Take the gap of barium bismuth titanate (BaBi4Ti4O15) to be approximately 3.3 eV. For Ti2Co, the gap is zero. Going from Cs2TiI2Br4 to strontium orthotitanate, the gap rises from 1.38 eV to 3.52 eV. What is the gap of Co3Th7? It has none, as it is a metal. How wide is the gap in thorium nitride chloride (ThNCl)? It's 3.79 eV. For ThPt2B2C, the gap is zero. Th3As4 is a narrow-gap material. Its gap is approximately 0.43 eV. Thorium monophosphide is a metallic conductor, and has no gap. Pt3Th7 is a metal, with no gap.